CsSnBr₂Cl is known to have a band gap of 2.1 eV.

PdSn has a band gap of 0 eV. It is a metal.